Table 5. Band gap of some solids
Material	$E_g$ (eV)
Cs₄PbCl₆	4.37
CsBa₂Nb₃O₁₀	3.25
CsGaSe₃	2.17
CsZnDyTe₃	2.12
CsBe₂BO₃F₂	8.23
Cs₂BiAgCl₆	2.77
Cs3Bi1.6Sb0.4Br9	2.52
CsLa₂Ti₂NbO₁₀	3.85
CsCu₅Se₃	1.4
Cs2SnI5.28Cl0.72	1.38